Measured properties

Task: give the experimental result for C6H13O5F (P21, 150 K).
Answer: unit cell 7.88 Å³ per atom

Q: What unit cell has been measured for SiIr (Pnma)?
A: a = 5.558 Å, b = 3.211 Å, c = 6.273 Å, 13.99 Å³ per atom.

Q: What unit cell has been measured for Rb1.86Mo6Se6 (P63/m)?
A: a = 9.257 Å, c = 4.487 Å.

Q: What unit cell has been measured for BaNd2CoS5 (I4/mcm)?
A: a = 7.813 Å, c = 13.559 Å, 22.99 Å³ per atom.